The valence and conduction bands of Cu₂BaSnSeS₃ are separated by around 1.8 eV. For Ba₃In₂Ag₂Se₂O₅, Eg = 1.44 eV. Eg(BaSiN₂) = 4.1 eV. The bandgap is 3.26 eV in BaGa₂GeS₆, against 1.6 eV in Ba₃Ta₂Se₉. Ba2As1.25Sb0.75S5 exhibits a bandgap of 1.82 eV.